Going from LaFS0.51Se0.49 to LaNbO₄, the energy gap rises from 2.35 eV to 4.35 eV.